The accepted value for the gap of Li2In2GeS6 is about 3.45 eV.

E_g(InP) = 1.35 eV.

AgInGeSe4 is characterized by a gap of 1.58 eV.

It takes about 0.5 eV to lift an electron across the gap of Eu3InP3.

E_g(CuInS1.2Se0.8) = 1.16 eV.

The valence and conduction bands of ZnIn2S4 (hexagonal) are separated by 2.29 eV.